Experimental results

- CeS (Fm-3m, at 4.2 K, by neutron diffraction): direction of the moments (measured) along [111]
- CoTa2O6 (P42/mnm, turned by 90° between successive magnetic planes, by neutron diffraction): direction of the moments (measured) in the basal plane
- Mn4Nb2O9 (P-3c1, down to 3 K, by magnetometry, on a single crystal): direction of the moments (measured) along c
- ErB4Rh4 (P42/nmc): direction of the moments (measured) along a